Ca12Al14O33 (Eg = 7.0 eV) is an insulator. Eg(LaLuO3) = 5.6 eV. K0.3MoO3 is a narrow-gap material whose band gap is 0.15 eV. Eg(BiGdO3) = 2.25 eV. Hg(CNO)2 has a wider band gap (4.4 eV) than NiO (3.85 eV). SnO2 is known to have a band gap of around 3.6 eV. Cu2O has a 2.1 eV band gap. Going from Nd2O3 to LuPO4, the band gap rises from 4.6 eV to 8.27 eV.